Measured properties

Ca0.4Fe0.6O (Fm-3m) was studied experimentally, and its unit cell equals a = 4.501 Å.